Laboratory data

According to lab measurements, Tl (P63/mmc, 300 K) has an elastic constant C13 of 29 GPa. According to lab measurements, TeO2 (P43212, 303 K) has an elastic constant C13 of 22.9 GPa. According to lab measurements, Bi2Te3 (R-3m, 300 K) has an elastic constant C13 of 27.04 GPa. In the laboratory, CaWO4 (I41/a, 300 K) shows an elastic constant C13 of 56.17 GPa. According to lab measurements, TeO2 (P41212) has an elastic constant C13 of 21.8 GPa. According to lab measurements, H2 (P63/mmc, 13.2 K) has an elastic constant C13 of 0.056 GPa. According to lab measurements, TeO2 (P41212, 0 K) has an elastic constant C13 of 24.7 GPa. In the laboratory, MgCO3 (R-3c) shows an elastic constant C13 of 58.8 GPa. According to lab measurements, WSi2 (I4/mmm) has an elastic constant C13 of 81 GPa. In the laboratory, AlN (P63mc, 300 K) shows an elastic constant C13 of 98.9 GPa. According to lab measurements, Cr2O3 (R-3c) has an elastic constant C13 of 175 GPa. According to lab measurements, Fe0.99Mg0.01CO3 (R-3c) has an elastic constant C13 of 75 GPa. In the laboratory, YVO4 (I41/amd) shows an elastic constant C13 of 81.2 GPa. According to lab measurements, CdS (P63mc) has an elastic constant C13 of 46.38 GPa. In the laboratory, Bi (R-3m, 300 K) shows an elastic constant C13 of 24.5 GPa. According to lab measurements, GaSe (P-6m2) has an elastic constant C13 of 12.2 GPa.